NaSbS₂
Energy gap: 1.73 eV

NaI
Energy gap: 5.9 eV

Na₂Ta₄O₁₁
Energy gap: 4.3 eV

NaInO₂
Energy gap: 3.9 eV

NaSn0.5Fe0.5S2
Energy gap: 1.5 eV

NaZrCuSe₃
Energy gap: 1.0 eV